{"formula": "Nb (Im-3m, (110) face)", "source": "measured", "work function [eV]": 4.96}
{"formula": "MnBi2Te4 (R-3m, film, 5 layers, (001) face, layered septuple-layer structure, 300 K)", "source": "measured", "work function [eV]": 4.4}
{"formula": "Ca3PbO (Pm-3m, (001) face)", "source": "measured", "work function [eV]": 3.5}
{"formula": "Pr (P63/mmc, polycrystal)", "source": "measured", "work function [eV]": 2.96}
{"formula": "Rh (Fm-3m, (100) face)", "source": "measured", "work function [eV]": 5.3}
{"formula": "Fe (Im-3m, surface, bcc)", "source": "measured", "work function [eV]": 4.68}
{"formula": "CsFe2As2 (I4/mmm, surface, (001) face, 122-type iron arsenide)", "source": "measured", "work function [eV]": 1.3}
{"formula": "LaB6 (Pm-3m, (210) face)", "source": "measured", "work function [eV]": 2.2}